Gap
- Na2Nb4O11: 3.6 eV
- cadmium orthogermanate (Cd2GeO4): 3.15 eV
- NiAg2O2: 0 eV
- (Al0.11Ga0.89)2O3: 4.88 eV